Table 7. Forbidden gap of some solids
Material	E_g (eV)
BiTaO₄	2.7
KZn₂BO₃Br₂	5.93